formula & method & unit cell \\
\hline
K3Cr4PO16 (Cc) & experiment & 16.47 Å³ per atom \\
KHS (R-3m, powder) & experiment & a = 4.956 Å, c = 9.925 Å \\